| Crystal | $E_g$ (eV) |
|---|---|
| Ni(CN)₂ | 2.0 |
| K₂PdC₂ | 2.55 |
| ThNi₂B₂C | 0 |
| Lu₂C₃ | 0 |